Thallium selenoiodide (Tl6SeI4) (Eg = 1.86 eV) is a semiconductor.

Calcium selenide (CaSe) is a wide-gap material with a band gap of about 3.85 eV.